The valence and conduction bands of CeFe4P12 are separated by 0.13 eV.

For CeNiIn4, the gap is zero.

For CeRh3C, the gap is zero.

Ce3Al11 is a metal ($E_g$ = 0 eV).

CeNbO4 is a wide-gap material. Its gap is 3.25 eV.

The conduction band of Ce2TeO2 lies 2.1 eV above its valence band.